$E_g$(Eu4O4Se3) = 1.26 eV. The valence and conduction bands of lutetium(III) oxide (Lu2O3) are separated by 5.5 eV. Zn0.95Mg0.05O is known to have a bandgap of 3.26 eV. For strontium niobium oxynitride, the bandgap is around 1.8 eV. La2CoIrO6 ($E_g$ = 0.26 eV) is a narrow-gap material. ZnBaOS has a 3.9 eV bandgap. Ba2MgMoO6 possesses a bandgap of 2.7 eV. Sr2Ni0.6Zn0.4TeO6 has a bandgap of 3.8 eV. Disodium hexatitanate (Na2Ti6O13) is a wide-gap material. Its bandgap is 3.5 eV. For Li2HfTeO6, the bandgap is 3.98 eV.